Rubidium metavanadate (RbVO₃) is known to have an energy gap of around 3.1 eV. It takes 2.8 eV to lift an electron across the energy gap of LaOCuSe.